Band gap
- CsZnLaTe₃: 2.12 eV
- TeI (α): 1.32 eV
- Te: 0.33 eV
- MnCdTe₂: 2.1 eV